The band-gap energy is 8.23 eV for CsBe2BO3F2, 2.62 eV for Y2InSbO7, 2.05 eV for ZrV2O7, 2.67 eV for Ca2V2O7, 4.6 eV for LaMg0.6667Ta0.3333O3, 3.1 eV for Bi12TiO20, 2.5 eV for Cu2OSeO3, 2.22 eV for Ba2ZnCu2(SeO)2, 2.12 eV for Fe2TiO4 and 2.39 eV for Pb2V2Se2O11.